Band-gap energy
- Sr₂ZnGe₂OS₆: 3.3 eV
- ZrZn₂: 0 eV
- Zn₂GeO₄: 4.68 eV
- Li0.9Zn0.1Ge1.9Ga0.1N3: 3.72 eV
- Ni₃ZnN: 0 eV
- Zn0.11Cd0.89Se: 1.82 eV
- Sr₂ZnTeO₆: 4.14 eV
- ZnFe₄CoO₈: 1.31 eV
- ZnTm₂S₄: 3.6 eV
- Zn₂NBr: 3.28 eV